Eg(FeP2) = 0.37 eV. Consider P (black), which has a gap of approximately 0.3 eV. The gap in SrTi(PO4)2 amounts to 3.6 eV. In3As2P exhibits a gap of approximately 0.7 eV.